Measurements on CuBi2O4 (P4/ncc, by neutron diffraction) yield a Néel temperature of 42 K.
By experiment, one obtains for Sr2Cu(PO4)2 (C2/m) a Néel temperature of 0.085 K.